composition, source, unit cell
FePt (Fm-3m), experimental, a = 3.82 Å
"La2NaRuO6 (P21/c, powder, monoclinic double perovskite, P21/n setting, 4 K)", experimental, "a = 5.596 Å, b = 5.91 Å, c = 8.001 Å"